For Bi2TeSe2, the band gap is 0.25 eV. Antimony selenobromide (SbSeBr) has a 1.84 eV band gap. CuSe3Br is a semiconductor. Its band gap is 2.0 eV. PdSbSe has no band gap: it is a metal.